With a band gap of 6.4 eV, Gd₃Sc₂Ga₃O₁₂ is an insulator. GdPt₃Si is a metal, with no band gap.